The band gap is 1.55 eV for Cu₂PbGeS₄, 6.0 eV for lithium metagermanate (Li₂GeO₃), 3.61 eV for Sr₁₈Ge₉O₅S₃₁, 4.6 eV for Ge0.969Ga0.026Mo0.005O2, 0.25 eV for SrIr₄In₂Ge₄, 0 eV for RhGe₄, 1.88 eV for Ca₅Sb₂(NH)₂, 4.01 eV for C₈H₂₂N₂O₂₀, 1.87 eV for lanthanum(III) hydride (LaH₃) and 5.1 eV for C₄H₁₀N₂O₄.